| Material | Gap (eV) |
|---|---|
| zinc(II) fluoride (ZnF2) | 7.0 |
| KSrCO3F | 6.36 |
| SnB2O3F2 | 5.1 |
| lead chlorofluoride | 5.2 |
| potassium calcium fluoride (KCaF3) | 10.86 |
| Pb2Ti4O9F2 | 3.0 |